Some typical values of the energy gap are 2.57 eV for CsCdDySe3, 1.57 eV for Cu2GeS2.4Se0.6, 1.45 eV for Sr0.25Pb1.75GeSe4, 2.0 eV for Sr2GeSe4, 1.65 eV for SnS1.4Se0.6, 1.95 eV for Cu2I2Se6, 2.35 eV for LaFS0.51Se0.49, 1.35 eV for Cu3PSe4, 0.7 eV for RhSe3 and 2.5 eV for LaS1.86Se0.14.